Laboratory data

| compound | value [eV], measured |
|---|---|
| AlCuSe2 (I-42d, film): Photon energy of a free-to-bound photoluminescence peak in CuAlSe2, tentatively assigned to the Se vacancy because it weakens after annealing in Se vapour. This is the optical transition energy between the defect level and a band edge, not a level depth or a formation energy | 2.66 |